Band gap
- cesium sodium bismuth chloride (Cs2NaBiCl6): 3.42 eV
- NaSb: 0.82 eV
- Cs2NaVCl6: 2.64 eV
- Ba3NaN: 0 eV